Rubidium graphite has no gap: it is a metal. For Rb₄Pb(PSe₄)₂, the gap is around 2.22 eV. RbZnAgS₂ has a gap of approximately 2.05 eV. The gap of Sr0.5Rb0.5BiO3 is 0 eV, as it is metallic. The gap is 4.91 eV in rubidium hydride (RbH), against 2.38 eV in rubidium hexachlorotellurate(IV).